Band gap
- thorium dioxide: 5.75 eV
- LiAg3(RuO3)2: 0.1 eV
- iron orthotitanate (Fe2TiO4): 2.12 eV
- Lu3NbO7: 3.8 eV